Measured properties

- Ta (Im-3m): Enthalpy of mixing of the equiatomic bcc Ta-Mo solid solution (50 at% Mo) from pure bcc Ta and Mo, per atom; negative means that mixing releases heat: value (measured) -114 meV/atom